Copper tantalum sulfide (Cu3TaS4) (E_g = 2.75 eV) is a semiconductor. The conduction band of Cu0.735Ga0.71Ge0.285S2 lies 2.11 eV above its valence band.